| Material | $E_g$ (eV) |
|---|---|
| NaYbSe₂ | 1.9 |
| Na0.75Cu0.25In5S8 | 1.85 |
| NaBi(WO₄)₂ | 3.47 |
| NaZrCuSe₃ | 1.0 |